Band gap
- Ce4Si3S12: 2.38 eV
- ZrSiS: 0 eV
- SiP: 1.71 eV
- SiP2: 2.0 eV
- Lu2Fe3Si5: 0 eV
- Sr3MgSi2O8: 5.96 eV